{"formula": "BiTe (P-3m1, 793 K): Solid-solubility limit of Pb in BiTe at 520 °C: the highest Pb content, in percent of all atoms, to which the BiTe phase field extends along the BiTe-PbTe join (Pb replacing Bi)", "source": "lab-measured", "value [at.% Pb]": 16.7}